Experimental results

- InS (Pnnm, orthorhombic, optical absorption (earlier work), 10 K): band gap (experimental) 2.11 eV
- CuBr (F-43m, film, zincblende, spectroscopic ellipsometry, 300 K): band gap (experimental) 3.03 eV
- ZnO (P63mc, powder, diffuse reflectance): band gap (experimental) 3.24 eV
- KCeSe4 (P4/nbm, UV-vis reflectance): band gap (experimental) 1.54 eV
- Na3Bi (P63/mmc, monolayer, monolayer (single triple layer), (001) oriented, scanning tunnelling spectroscopy, 5 K): band gap (experimental) 0.44 eV
- SrTaO2N (I4/mcm): band gap (experimental) 2.11 eV
- AgAlO2 (Pna21, powder): band gap (experimental) 2.8 eV
- CdTe (F-43m, film, cubic zincblende, micro-photoluminescence, 300 K): band gap (experimental) 1.52 eV
- CuGaSe2 (I-42d, film, photoluminescence, 10 K): band gap (experimental) 1.72 eV
- EuCu3Fe4O12 (Im-3, ceramic, A-site ordered quadruple perovskite, low-temperature antiferromagnetic insulator, infrared reflectivity): band gap (experimental) 0.12 eV
- InAs0.4Sb0.6 (F-43m, random alloy without CuPt ordering, photoluminescence, 77 K): band gap (experimental) 0.09 eV
- Ba1.25Sr0.75ZnWO6 (Fm-3m, diffuse reflectance): band gap (experimental) 3.34 eV
- SmZnAsO (P4/nmm, optical): band gap (experimental) 1.9 eV
- TiOF2 (Pm-3m, powder, cubic, UV-Vis diffuse reflectance): band gap (experimental) 2.97 eV
- TaSbO4 (Pna21, powder, diffuse reflectance): band gap (experimental) 3.7 eV
- Bi2Te3 (R-3m, rhombohedral tetradymite, spectroscopy (quoted)): band gap (experimental) 0.15 eV